Be13Eu has a band gap of 0 eV. It is a metal. EuCdGeS4 has a wider band gap (2.5 eV) than Eu(ZnAs)2 (1.12 eV). K2EuSiSe5 is a semiconductor with a band gap of around 2.0 eV. EuCuAs is a metal (E_g = 0 eV). Eu3In2P4 is known to have a band gap of about 0.5 eV.